Some typical values of the gap are 2.03 eV for TlDyP2Se6, 1.47 eV for Tl2TeI6, 2.35 eV for Tl4PbI6 and 0.74 eV for TlSe.